| Crystal | $E_g$ (eV) |
|---|---|
| Li2HfTeO6 | 3.98 |
| Cs2HfCl6 | 5.6 |
| HfV2Ga4 | 0 |
| HfS2 | 1.96 |
| Hf5Ge3 | 0 |
| Hf | 0 |